IrAs2 is characterized by a bandgap of 1.0 eV. The accepted value for the bandgap of AsI3(S8)3 is 2.31 eV. Eg(Ga0.832In0.168As0.134Sb0.866) = 0.56 eV. The valence and conduction bands of Eu(ZnAs)2 are separated by 1.12 eV. CaRbFe4As4 is a metal, with no bandgap. CeRh2As2 has a bandgap of 0 eV. It is a metal.